Table 3. Band-gap energy of some solids
Material	$E_g$ (eV)
LuGa5Co	0
La3LuSe6	1.26